Forbidden gap
- Cu3Au: 0 eV
- La2CuSbS5: 2.06 eV
- CsHfCuSe3: 1.2 eV
- KThCuS3: 2.95 eV